Take the bandgap of Al2Ru to be 0.3 eV.

The accepted value for the bandgap of RuS1.95 is 1.36 eV.

How wide is the bandgap in RuS1.92? It's approximately 1.29 eV.

URuSn has no bandgap: it is a metal.

CeRu2Ge2 is a metal (Eg = 0 eV).

Ruthenium diboride is a metal (Eg = 0 eV).

Ruthenium diselenide (RuSe2) is a semiconductor. Its bandgap is 0.9 eV.

What is the bandgap of ruthenium disulfide? It is approximately 1.3 eV.

TiSiRu2 is a narrow-gap material with a bandgap of around 0.24 eV.

RuW has a bandgap of 0 eV. It is a metal.